Ga2GeSnSe6 is characterized by a band gap of about 1.98 eV.

The band gap in Ga2.25As0.75Se2.25 amounts to about 1.7 eV.

The band gap of Ho3GaS6 is around 3.03 eV.

With a band gap of approximately 1.87 eV, CuAlGaO4 is a semiconductor.